Q: What unit cell has been measured for K2ZrF6 (C2/c, powder, 295 K)?
A: a = 6.566 Å, b = 11.444 Å, c = 6.942 Å.

Q: What unit cell has been measured for BaSnO3 (Pm-3m, film)?
A: a = 4.122 Å.

Task: give the experimental result for BClF6 (P21/c).
Answer: unit cell 13.72 Å³ per atom

Task: give the experimental result for NdGaO3 (Pnma, 295 K).
Answer: unit cell b = 7.709 Å

Task: give the experimental result for V5O9 (P-1).
Answer: unit cell 9.99 Å³ per atom

Task: give the experimental result for Cu1.21Pd0.712Au0.078 (Pm-3m, film).
Answer: unit cell a = 2.97 Å

Q: What unit cell has been measured for C26H12F6N2S4 (P-1)?
A: a = 6.051 Å, b = 8.183 Å, c = 23.268 Å.

Q: What unit cell has been measured for CsLuW2O8 (P2/c)?
A: 14.43 Å³ per atom.

Task: give the experimental result for La3InFeS7 (P63, 173 K).
Answer: unit cell a = 10.128 Å, c = 6.286 Å

Q: What unit cell has been measured for NaAsH4O5 (P21/m)?
A: 10.66 Å³ per atom.

Q: What unit cell has been measured for Cs2TeCl6 (Fm-3m, 293 K)?
A: a = 10.467 Å.

Q: What unit cell has been measured for SmRhIn2 (Cmcm, polycrystal)?
A: c = 7.883 Å.

Task: give the experimental result for CoPbSe2O6 (Pnma, 293 K).
Answer: unit cell a = 12.821 Å, b = 5.49 Å, c = 7.909 Å, 13.92 Å³ per atom

Task: give the experimental result for HoIn5Co (P4/mmm).
Answer: unit cell a = 4.547 Å, c = 7.411 Å, 21.89 Å³ per atom

Q: What unit cell has been measured for RbUF6 (C2/m, powder, 298 K)?
A: c = 5.795 Å.

Q: What unit cell has been measured for H5C2N (P21/c, 150 K)?
A: 7.78 Å³ per atom.